Some typical values of the energy gap are 1.6 eV for CdCr2S4 and 0 eV for ZrSiS.